Experimental results

MnCo2Ge (Fm-3m, 77 K): Magnetic hyperfine field at the nucleus of a dilute 119Sn impurity on the Ge site of ferromagnetic Co2MnGe at 77 K (+1.05 ± 0.05 T; positive means parallel to the magnetisation). It probes the spin polarisation induced at the Sn atom and is not itself a moment by measurement -> value 1.05 T
CrSb2 (I4/mcm, powder): Applied magnetic field above which the antiferromagnetic spin-density wave of CuAl2-type CrSb2 is suppressed and the ferromagnetic state is stable down to the lowest temperature, approximate by measurement -> value 3 T